Values from experiment

composition & method & unit cell \\
\hline
Sr2CrFeAsO3 (P4/nmm) & experiment & c = 15.683 Å \\
CaSc2O4 (Pnma) & experiment & a = 9.65 Å, b = 3.16 Å, c = 11.2 Å, 12.20 Å³ per atom \\
Ce3Sb5Pd6 (Pmmn) & experiment & a = 4.459 Å, b = 13.481 Å, c = 10.05 Å, 21.58 Å³ per atom \\
Sb10Te3 (R-3m, 293 K) & experiment & a = 4.289 Å, c = 75.51 Å, 30.84 Å³ per atom \\
Al8Co17Cr17Cu8Fe17Ni33 (Fm-3m, fcc solid solution (A1)) & experiment & a = 3.588 Å \\
P2PbAu2 (Cmcm) & experiment & a = 3.236 Å, b = 11.371 Å, c = 11.218 Å, 20.64 Å³ per atom \\
Sn2BF7 (P21/c) & experiment & 16.80 Å³ per atom \\
TiAlCu2 (Fm-3m) & experiment & a = 6.024 Å, 13.66 Å³ per atom \\
LuAl10Os2 (Cmcm, 293 K) & experiment & a = 9.095 Å, b = 10.161 Å, c = 9.101 Å, 16.17 Å³ per atom \\
Sr2GeSe4 (P21) & experiment & a = 7.037 Å, b = 7.089 Å \\
LiMg4V3O12 (I-42d) & experiment & a = 6.867 Å, c = 18.954 Å, 11.17 Å³ per atom \\
Tb2Pd2Pb (P4/mbm) & experiment & a = 7.75 Å, c = 3.688 Å \\
CaClF (P4/nmm) & experiment & a = 3.89 Å, c = 6.81 Å \\
HoCo2B2C (I4/mmm, 295 K) & experiment & c = 10.545 Å \\
GdWClO4 (C2/m) & experiment & b = 7.325 Å \\
CeAuBi2 (P4/nmm, tetragonal P4/nmm, 300 K) & experiment & a = 4.628 Å, c = 9.897 Å \\
La3Se4 (I-43d) & experiment & a = 9.06 Å, 26.56 Å³ per atom \\
Re (P63/mmc, film) & experiment & a = 2.755 Å, c = 4.44 Å \\
KAuS (Cmcm) & experiment & a = 6.304 Å, b = 7.85 Å, c = 6.52 Å, 26.89 Å³ per atom \\
In (I4/mmm) & experiment & c = 4.951 Å \\
Na2AgSb (Cmcm) & experiment & a = 9.292 Å, b = 7.903 Å, c = 5.773 Å, 26.50 Å³ per atom \\
ScH8N3F6 (P21/c) & experiment & 11.16 Å³ per atom \\
NdTe3 (Cmcm) & experiment & a = 4.35 Å, b = 25.8 Å, c = 4.35 Å \\
Li2O (Fm-3m) & experiment & a = 4.62 Å, 8.22 Å³ per atom \\